Band gap
- B₆Si: 0.5 eV
- silicon triboride: 2.0 eV
- boron monoarsenide (BAs): 1.82 eV
- Re₃B: 0 eV
- yttrium nickel borocarbide (YNi₂B₂C): 0 eV
- Zn₄B₆O₁₃: 5.8 eV
- K₃Ta₃B₂O₁₂: 4.0 eV
- CsGeB₃O₇: 5.76 eV
- LuB₂C₂: 0 eV
- YMoB₄: 0.28 eV